| Crystal | Band gap (eV) |
|---|---|
| Bi₄BrI₃O₄ | 1.78 |
| Tl₂TeI₆ | 1.47 |
| RbMoO₃(IO₃) | 3.1 |
| CsIO₃ | 4.2 |